Some typical values of the forbidden gap are 2.1 eV for GaAs0.4P0.6, 0.23 eV for BaZn2As2, 0 eV for LaOs4As12, 2.13 eV for Hg3AsSe4I, 0 eV for NaSn2As2, 0.56 eV for InAs0.81P0.19, 0 eV for BaFe4As12, 1.45 eV for SiAs, 1.45 eV for Cs2SnAs2Se9 and 1.7 eV for Ga2.25As0.75Se2.25.